Y3Ga5O12 ($E_g$ = 6.6 eV) is an insulator.

The valence and conduction bands of Y2GdSbO7 are separated by approximately 2.44 eV.

Y2SiO5 has a wider gap (6.69 eV) than Cs2NaYI6 (3.65 eV).

Y4O4Se2.83 is a semiconductor with a gap of 1.28 eV.

CsYSiS4 possesses a gap of 3.8 eV.

YCo2 has no gap: it is a metal.

For Ge2Y, the gap is zero.

Pt3Y7 is a metallic conductor, and has no gap.

CsHgYSe3 is a semiconductor whose gap is around 2.54 eV.